{"formula": "Ba2GdInTe5 (Cmc21, 153 K)", "source": "experimental", "unit cell": "b = 20.064 Å"}
{"formula": "Co0.6Cr0.6Fe0.6Mn0.6Ni0.6O4 (Fd-3m, ceramic, spinel)", "source": "experimental", "unit cell": "a = 8.348 Å"}
{"formula": "NaFe2P2HO8 (P-1, 293 K)", "source": "experimental", "unit cell": "12.91 Å³ per atom"}
{"formula": "CdNi3C (Pm-3m, powder)", "source": "experimental", "unit cell": "a = 3.844 Å"}
{"formula": "V2GeO4F2 (Pnma)", "source": "experimental", "unit cell": "a = 9.336 Å, b = 8.898 Å, c = 4.912 Å, 11.33 Å³ per atom"}
{"formula": "CeIrSn (P-62m)", "source": "experimental", "unit cell": "a = 7.438 Å, c = 4.076 Å"}
{"formula": "La2Zr2O7 (Fd-3m)", "source": "experimental", "unit cell": "a = 10.808 Å, 14.35 Å³ per atom"}
{"formula": "CuMnSb (F-43m)", "source": "experimental", "unit cell": "a = 6.09 Å"}
{"formula": "BePo (F-43m)", "source": "experimental", "unit cell": "a = 5.827 Å"}
{"formula": "GdFe6Ga6 (Immm, polycrystal)", "source": "experimental", "unit cell": "a = 5.066 Å, b = 8.598 Å, c = 8.667 Å"}
{"formula": "LiH2C2O3 (C2221, 120 K)", "source": "experimental", "unit cell": "a = 5.58 Å, b = 9.105 Å, c = 12.018 Å, 9.54 Å³ per atom"}
{"formula": "Cs3Mn3V4O16 (P-1)", "source": "experimental", "unit cell": "16.60 Å³ per atom"}
{"formula": "LaTaO4 (P21/c)", "source": "experimental", "unit cell": "13.58 Å³ per atom"}
{"formula": "Ba2MnTeO6 (Fm-3m)", "source": "experimental", "unit cell": "a = 8.226 Å, 13.91 Å³ per atom"}
{"formula": "NaSb5O8 (P-1)", "source": "experimental", "unit cell": "16.66 Å³ per atom"}
{"formula": "Hg2PCl2 (C2/m)", "source": "experimental", "unit cell": "c = 7.643 Å"}
{"formula": "Pd3In7 (Im-3m)", "source": "experimental", "unit cell": "a = 9.432 Å"}
{"formula": "InVO4 (Cmcm, powder)", "source": "experimental", "unit cell": "a = 5.733 Å, b = 8.501 Å, c = 6.559 Å"}
{"formula": "PrFe0.25Ru0.75AsO (P4/nmm, tetragonal ZrCuSiAs type, 300 K)", "source": "experimental", "unit cell": "a = 4.057 Å, c = 8.404 Å"}
{"formula": "EuHBr (P4/nmm, powder)", "source": "experimental", "unit cell": "c = 7.215 Å"}
{"formula": "CuCrFeO4 (Fd-3m)", "source": "experimental", "unit cell": "a = 8.372 Å"}
{"formula": "CrB (Cmcm, polycrystal)", "source": "experimental", "unit cell": "a = 2.967 Å, b = 7.853 Å, c = 2.927 Å"}
{"formula": "LiCrP2O7 (P21, 296 K)", "source": "experimental", "unit cell": "a = 4.787 Å, b = 8.005 Å, c = 6.909 Å"}
{"formula": "CuAgS (Cmcm)", "source": "experimental", "unit cell": "a = 4.06 Å, b = 6.66 Å, c = 7.99 Å, 18.00 Å³ per atom"}